Measured properties

compound & method & unit cell \\
\hline
C4H21NO6 (P21/m, 190 K) & experiment & a = 7.86 Å, b = 8.14 Å, c = 8.68 Å \\
Cs4BiSbCl12 (I41/amd, powder) & experiment & a = 10.49 Å, c = 21.1 Å \\
IO2 (P21/c, 298 K) & experiment & 16.2 Å³ per atom \\
Ce3TaO7 (Cmcm, powder) & experiment & a = 11.05 Å, b = 7.57 Å, c = 7.72 Å \\
RbF (Fm-3m) & experiment & a = 5.64 Å, 22.4 Å³ per atom \\
FeBr2 (P-3m1) & experiment & a = 3.78 Å \\
USi2 (I41/amd) & experiment & a = 3.98 Å \\
Mn2IrSn (I-4m2, powder, inverse tetragonal Heusler) & experiment & a = 4.29 Å, c = 6.59 Å \\
Gd1.976Er0.024O3 (Ia-3) & experiment & a = 10.79 Å \\
C16H17NOS (P-1, 173 K) & experiment & 9.4 Å³ per atom \\
CaC6O7N2H18 (C2/c, 213 K) & experiment & 8.7 Å³ per atom \\
SrZnSb2 (Pnma) & experiment & a = 23.05 Å, b = 4.37 Å, c = 4.46 Å, 28.1 Å³ per atom \\
RbNbF6 (R-3, powder) & experiment & c = 7.85 Å \\
RbNb2PSe10 (Pc, 293 K) & experiment & 26.8 Å³ per atom \\
Tb(BO2)3 (C2/c, powder, 295 K) & experiment & b = 8.03 Å \\
TiV (Im-3m) & experiment & a = 3.14 Å \\
Er2TiAl3 (R-3m, powder, 295 K) & experiment & c = 13.44 Å \\
Bi0.4Sb1.6S3 (Pnma) & experiment & a = 11.33 Å \\
CrSi2 (P6422) & experiment & a = 4.43 Å, c = 6.37 Å, 12.0 Å³ per atom \\
Tl2C4O2N2H2S (P21/c, 300 K) & experiment & 14.3 Å³ per atom \\
LiMg2FeO4 (Fm-3m) & experiment & a = 4.19 Å \\
Ba10P6SO24 (P-3) & experiment & a = 10.25 Å, c = 7.66 Å, 17.0 Å³ per atom \\
CsPH2O4 (P21) & experiment & 14.6 Å³ per atom \\
Sr2NiReO6 (I4/m) & experiment & a = 5.55 Å, c = 7.92 Å \\
H8AuC2S2BrN4 (C2/c) & experiment & 12.9 Å³ per atom \\
MoS0.8Se1.2 (P63/mmc) & experiment & c = 12.75 Å \\
Na3Cr(PO4)2 (C2/c, powder, 80 K) & experiment & a = 9 Å, b = 4.98 Å, c = 13.78 Å \\
HoB2 (P6/mmm, polycrystal) & experiment & a = 3.28 Å, c = 3.81 Å \\
Ba2Cu3Br2O4 (I4/mmm) & experiment & a = 5.54 Å, c = 14.56 Å, 20.3 Å³ per atom \\
Li4Re6S11 (Pccn) & experiment & a = 9.57 Å, b = 14.01 Å, c = 11.68 Å, 18.6 Å³ per atom \\
Nb2SB0.2C0.8 (P63/mmc, 293 K) & experiment & a = 3.29 Å, c = 11.51 Å \\
C2H6PO3 (P-1, 297 K) & experiment & 9.5 Å³ per atom \\